The accepted value for the gap of CdGa₂S₂Se₂ is approximately 2.67 eV. Take the gap of La5Cu6.33O4S7 to be 2.0 eV.